| Compound | Band gap (eV) |
|---|---|
| Sr2InSbO6 | 4.2 |
| calcium diantimonide (CaSb2) | 0 |
| TlSbSe2 | 0.82 |
| Si2Sb2Te5 | 0.62 |